For SrTaO₂N, the band gap is 2.1 eV.

SrTb₂S₄ ($E_g$ = 2.88 eV) is a semiconductor.

Take the band gap of Sr₂V₂O₇ to be approximately 2.97 eV.

SrIn₂O₄'s band gap is around 3.6 eV.